Experimental results

As measured, C8H8ClCuN2 (P-1, 295 K) is found to have a unit cell of 11.4 Å³ per atom.
ThCo2Si2 (I4/mmm) was studied experimentally, and its unit cell equals a = 4.01 Å, c = 9.76 Å.
RbO3 (P21/c, 248 K) was studied experimentally, and its unit cell equals c = 8.75 Å.
SrCaPb (Pnma) was studied experimentally, and its unit cell equals a = 8.51 Å, b = 5.19 Å, c = 9.74 Å, 35.8 Å³ per atom.
As measured, NaTiSi2O6 (C2/c, 240 K) is found to have a unit cell of 10.9 Å³ per atom.
H3NCl (Pa-3, 291 K) was studied experimentally, and its unit cell equals a = 7.87 Å, 12.2 Å³ per atom.
As measured, SrZn2P2 (P-3m1, powder) is found to have a unit cell of a = 4.1 Å.
As measured, Zn3P4H20C4N2O12 (C2/c, 273 K) is found to have a unit cell of 11.0 Å³ per atom.
TlCuHSeO5 (P21/m) was studied experimentally, and its unit cell equals 13.7 Å³ per atom.
ErP (Fm-3m) was studied experimentally, and its unit cell equals a = 5.59 Å.
As measured, Na3SmMn3As3O15 (P63/m, 293 K) is found to have a unit cell of a = 11.08 Å, c = 6.02 Å, 12.8 Å³ per atom.
MnFe (Fm-3m) was studied experimentally, and its unit cell equals a = 3.63 Å.
As measured, NiSe (P63/mmc) is found to have a unit cell of a = 3.66 Å, c = 5.36 Å, 15.5 Å³ per atom.
Cu3As (P-3c1) was studied experimentally, and its unit cell equals a = 7.09 Å, c = 7.23 Å, 13.1 Å³ per atom.
As measured, Mn3Ge (Pm-3m, powder) is found to have a unit cell of a = 3.8 Å.
Lu5Te2Au2 (Cmce, 293 K) was studied experimentally, and its unit cell equals a = 15.06 Å, b = 7.75 Å, c = 7.75 Å, 25.1 Å³ per atom.
C7H10I2N2OSe (P-1, 150 K) was studied experimentally, and its unit cell equals 13.4 Å³ per atom.
As measured, TaSnO3 (Pm-3m) is found to have a unit cell of a = 3.88 Å, 11.7 Å³ per atom.
As measured, Ag0.97Au0.03CrSe2 (R3m) is found to have a unit cell of a = 3.68 Å, c = 21.24 Å.
LiB6S4Cl6O8 (P-1, 120 K) was studied experimentally, and its unit cell equals 18.2 Å³ per atom.
SrAg4As2 (R-3m) was studied experimentally, and its unit cell equals c = 24.04 Å.
LiZnP (F-43m) was studied experimentally, and its unit cell equals a = 5.78 Å.
As measured, Sr3NiPtO6 (R-3c, powder, K4CdCl6-type, hexagonal setting, 300 K) is found to have a unit cell of a = 9.59 Å, c = 11.2 Å.
K2SiF6 (P63mc) was studied experimentally, and its unit cell equals a = 5.65 Å, c = 9.23 Å, 14.2 Å³ per atom.
CeAu2Ge2 (I4/mmm, powder, 1.5 K) was studied experimentally, and its unit cell equals c = 10.41 Å.
As measured, MoPt (Pmma) is found to have a unit cell of a = 4.47 Å, b = 2.73 Å, c = 4.91 Å.
SrGd2Al2O7 (I4/mmm) was studied experimentally, and its unit cell equals a = 3.71 Å, c = 19.78 Å.
ScAlCuNi (Fm-3m) was studied experimentally, and its unit cell equals a = 6.12 Å.
As measured, Mn3Ga (I4/mmm, tetragonal D0_22, 300 K) is found to have a unit cell of a = 3.91 Å, c = 7.1 Å.
As measured, C16H10CdCl2N10S2 (P-1, 298 K) is found to have a unit cell of 13.1 Å³ per atom.
As measured, Sr2Fe0.74Ni0.25Te0.90O6 (C2/m, 295 K) is found to have a unit cell of b = 5.59 Å.
As measured, BClF6 (P21/c) is found to have a unit cell of 13.7 Å³ per atom.